| Compound | Eg (eV) |
|---|---|
| CuSbPbS1.5Se1.5 | 1.06 |
| V3Sb | 0 |